Some typical values of the gap are 1.89 eV for BaHf0.365Zr0.635S3 and 0 eV for GaHf2.